| Material | Energy gap (eV) |
|---|---|
| AlPt | 0 |
| Ga0.25Al0.75As | 2.0 |
| Y3Sc2Al3O12 | 6.0 |
| FeGa2.466Al0.534 | 0.35 |
| ZrAl | 0 |
| URu2Al10 | 0 |